LuB2Ru3 has an energy gap of 0 eV. It is a metal. MoRuP is a metallic conductor, and has no energy gap. What is the energy gap of CuRh2Se4? It has none, as it is a metal. For YbRh2Si2, the energy gap is zero.